Some typical values of the band gap are 0 eV for CeSn3, 0 eV for CeZn, 0 eV for Ce2Rh3Si5 and 0 eV for CeCoSi.